The gap of BaFMgBi is 0.9 eV. BiSbYO4Cl possesses a gap of approximately 2.35 eV.